Cd0.9766Zn0.0234Te exhibits a band gap of 1.51 eV.

Cd3Mg has no band gap: it is a metal.